Values from experiment

| composition | standard entropy [J/(mol K)], lab-measured |
|---|---|
| Na2NpO4 (Pbam, 298.15 K) | 178.2 |